Energy gap
- YBi: 0 eV
- Bi2TeO5: 3.21 eV
- Sr3BiN: 0.89 eV
- Cs3Bi2Br9: 2.54 eV